## GeBr4 (P21/c, 93 K)
Experimental results
unit cell: 34.68 Å³ per atom

## EuFe2As2 (I4/mmm, tetragonal ThCr2Si2-type, 300 K)
Experimental results
unit cell: a = 3.898 Å, c = 12.085 Å

## YFeO3 (Pnma, powder)
Experimental results
unit cell: a = 5.591 Å, b = 7.604 Å, c = 5.282 Å

## Cs2TeBr6 (Fm-3m)
Experimental results
unit cell: a = 10.888 Å, 35.85 Å³ per atom